E_g(PbBiO₂Br) = 2.47 eV.

For CoBi₃, the gap is zero.

The gap of BeAl₂O₄ is approximately 9.0 eV.

It takes around 3.64 eV to lift an electron across the gap of Zn0.59Be0.41Se.

Be₂₂Tc is a metal (E_g = 0 eV).

Be₂₂Mo is a metallic conductor, and has no gap.

NpBe₁₃ is metallic, so its gap is 0 eV.

What is the gap of MoBe₁₂? It has none, as it is a metal.

Be has a gap of 0 eV. It is a metal.

NbBe₁₂ has no gap: it is a metal.